Band gap
- Bi₁₂GeO₂₀: 3.25 eV
- La₄Se₃O₄: 1.89 eV
- Na₂Nb₄O₁₁: 3.6 eV
- SrBiClO₂: 3.5 eV
- strontium niobium oxynitride (SrNbO₂N): 1.8 eV
- BaPb0.75Bi0.25O3: 0 eV